Table 4. Bandgap of some solids
Material	$E_g$ (eV)
CuBi(PSe3)2	1.2
GaP0.8As0.2	2.2
Rb2MnP2Se6	2.41
PRuTi	0
CaCd2P2	1.58
Rb2AgPS4	2.6
LiCdP	1.3
Ni12P5	0
AgBi(PS3)2	1.7
Cs2FeP2Se6	2.02